Ti0.9375V0.0625O2 has a 2.91 eV forbidden gap.

Sr(RuO₃)₂'s forbidden gap is 0.4 eV.